For NaInS2, the bandgap is about 2.3 eV.

Another example is NaIn0.9Fe0.1O2, with a bandgap of 2.8 eV.